Ni5Zr is metallic, so its bandgap is 0 eV. The bandgap in Li2NiSn3S8 amounts to 1.35 eV. Ni3Se4 has a bandgap of 0 eV. It is a metal. U3Ni3Sb4 has a bandgap of around 0.27 eV. What is the bandgap of CsNiI3? It is approximately 1.47 eV. The conduction band of NiMoO4 (C2/m) lies 2.2 eV above its valence band. Sc6NiTe2 is a metallic conductor, and has no bandgap. For LaNi5, the bandgap is zero. LaNi2 is a metal (Eg = 0 eV). The bandgap of Ni2Mo3O8 is approximately 1.7 eV.